{"formula": "WSe2 (P63/mmc, film, 1 layer): Shift of the B exciton energy (the higher, spin-orbit-split exciton) of monolayer WSe2 per 1% of in-plane biaxial strain (tensile positive, so compression raises the energy); measured in compression from 0 to about -1.2%, with strain taken as the substrate's deformation", "source": "lab-measured", "value [meV/%]": -129}
{"formula": "MoSe2 (R3m, film, 1 layer): Shift of the B-exciton energy (the upper, spin-orbit-split direct transition at K) of monolayer MoSe2 per 1% of in-plane biaxial substrate strain, tensile positive, so compression raises it; measured from 0 to about -1.2% with the purely thermal shift subtracted; uncertainty 4 meV/%", "source": "lab-measured", "value [meV/%]": -66}